Sc(IO₃)₃ ($E_g$ = 4.52 eV) is a wide-gap material. The conduction band of NbI₅ lies about 1.0 eV above its valence band.